Values from experiment

- Ce (Fm-3m): Increase in vibrational entropy on going from fcc gamma-Ce to bcc delta-Ce near the transition temperature, S_vib(bcc) minus S_vib(fcc), from measured phonon densities of states: value (measured) 0.71 kB/atom
- V (Im-3m, polycrystal, 295 K): Vibrational entropy of bcc V with 6.25 at.% Co minus that of pure V at room temperature, per atom of alloy (negative: Co stiffens the phonons): value (measured) -0.12 kB/atom
- Ce (Fm-3m): Excess vibrational entropy of bcc delta-Ce over fcc gamma-Ce, S_vib(bcc) minus S_vib(fcc), from measured phonon dispersions (bcc measured at 1036 K): value (measured) 0.45 kB/atom